Ca₃Rh₄Sn₁₃ is a metal (Eg = 0 eV).

Eg(CaTe) = 4.1 eV.

The conduction band of Ca₂P₂O₇ lies around 8.3 eV above its valence band.

Take the band gap of CaMnO₃ to be around 1.55 eV.